| Material | $E_g$ (eV) |
|---|---|
| Ag2CrO4 | 1.8 |
| Ni2Mo3O8 | 1.7 |
| In2Ge2O7 | 4.43 |
| Sr2InSbO6 | 4.2 |
| KSr4B3O9 | 3.91 |
| Li4WO5 | 4.0 |